Table 7. Bandgap of some solids
Material	E_g (eV)
SiSbTe3	0.6
CuTlTe2	0.9
Te3Cl2	1.52
TeO2	3.8